Table 7. Band gap of some solids
Material	E_g (eV)
K₂TeI₆	1.38
KPb₂Cl₅	4.79
KCeSiS₄	2.68
K₂Sn₂S₅	2.36
KCu₄S₃	0
K₃WO₃F₃	4.3